| Compound | Eg (eV) |
|---|---|
| Ga0.999Eu0.001N | 3.39 |
| In0.93Ga0.07As | 0.48 |